Measured properties

## HfC (Fm-3m, 298 K)
Experimental results
formation enthalpy: -208 kJ/mol